For UPtGa₅, the band gap is zero.

For UGe₃, the band gap is zero.

The band gap of UNi₂Ge₂ is 0 eV, as it is metallic.

For URuGa, the band gap is zero.